KCoF3 (Pm-3m, in a G-type pattern, at low temperature) | measured | magnetic order antiferromagnetic
TiBrO (P21/m, in a spin-Peierls state, at 17.5 K, by x-ray diffraction, on a single crystal) | measured | magnetic order none
TmFeO3 (Pnma, of the Fe moments, in a slightly canted G-type pattern, at 20 K, by neutron diffraction, on a single crystal, for Fe) | measured | magnetic order antiferromagnetic
NiO6U2 (P321, by magnetic susceptibility and specific heat, at low temperature) | measured | magnetic order antiferromagnetic
YbSn2Pd (Cmcm, down to 2 K, by magnetic susceptibility, on a polycrystal) | measured | magnetic order none
GeV4S8 (Imm2, orthorhombic low-temperature phase) | measured | magnetic order antiferromagnetic
FePd (P4/mmm, at 300 K, from magnetic hysteresis loops, on a film) | measured | magnetic order ferromagnetic
ErCo2Si2 (I4/mmm, of the Er moments, in ferromagnetic layers of alternating direction, at 4.2 K, by neutron diffraction, on a powder, for Er) | measured | magnetic order antiferromagnetic
ZrNi2Ga (Fm-3m, down to 0.35 K, by heat capacity, on a polycrystal) | measured | magnetic order none
IrO2 (P42/mnm, at 2 K, from the magnetic susceptibility) | measured | magnetic order none
CaCrO3 (Pnma, powder, orthorhombic GdFeO3-type perovskite, (Pbnm setting) | measured | magnetic order antiferromagnetic
FeSb2O4 (P42/mbc, in a mainly A-type pattern, by neutron diffraction, on a powder, at low temperature) | measured | magnetic order antiferromagnetic